Some typical values of the band gap are 5.96 eV for BN (hexagonal), 1.56 eV for B (β-rhombohedral), 0 eV for Cr3B4, 3.18 eV for LaBS3, 0 eV for B2LuOs, 0 eV for holmium dodecaboride, 0 eV for tungsten diboride, 3.99 eV for Ca2BN2Cl, 0 eV for lutetium nickel borocarbide and 3.73 eV for AlSnBO4.